Table 5. Band gap of some solids
Material	$E_g$ (eV)
Na2Nb4O11	3.6
NbB	0
Nb3Br8	0.37
YbNbO4	4.9
Hf0.75Nb0.25	0
Nb5Se4	0
RbPb2Nb3O10	2.6
LiBi4Nb3O14	3.0
NbTe4	0
Nb5Si3	0